With a band gap of 1.79 eV, CsI3 is a semiconductor.

RbIO3 has a 4.0 eV band gap.

It takes about 1.2 eV to lift an electron across the band gap of CrI3.

BaPd(IO3)4 is known to have a band gap of 1.97 eV.

Another example is ZrI2, with a band gap of approximately 0.1 eV.

For C5H6IN3O2, E_g = 2.53 eV.

The accepted value for the band gap of BiOIO3 is approximately 3.2 eV.

E_g(Pb2.8SBr1.8I1.9) = 2.29 eV.

The band gap of Bi2BrIO2 (1.86 eV) is narrower than that of AsI3 (2.08 eV).